Measured properties

- InPtSm (P-62m, by magnetisation and resistivity, at low temperature): magnetic order (measured) ferromagnetic
- Sr2TbRuO6 (P21/c, of the Tb moments, in a type I pattern, at 10 K, by neutron diffraction, on a powder, for Tb): magnetic order (measured) antiferromagnetic
- YFe2Al10 (Cmcm, down to 50 mK, by specific heat, on a polycrystal): magnetic order (measured) none
- YbNiSi3 (Cmmm, orthorhombic, Cmmm, 1.8 K): magnetic order (measured) antiferromagnetic
- YbNi2Ge2 (I4/mmm): magnetic order (measured) none
- MnNiCuSb (F-43m, powder, LiMgPdSb-type cubic Heusler, 5 K): magnetic order (measured) ferromagnetic
- Eu2Mo2O7 (Fd-3m, of the Mo moments, for Mo): magnetic order (measured) ferromagnetic
- AlCuTb (P-62m, by magnetometry, at low temperature): magnetic order (measured) ferromagnetic
- CeCuSn (P63/mmc, at 5 K, by magnetisation and specific heat, on a polycrystal): magnetic order (measured) antiferromagnetic
- Ca2Mn3O8 (C2/m, in a canted up-up-down-down pattern, at 4 K, by neutron diffraction, on a powder): magnetic order (measured) antiferromagnetic
- Eu2Sn5Au2 (P21/m, by magnetic measurements, at low temperature): magnetic order (measured) antiferromagnetic
- NaVGe2O6 (P21/c, powder, monoclinic pyroxene): magnetic order (measured) antiferromagnetic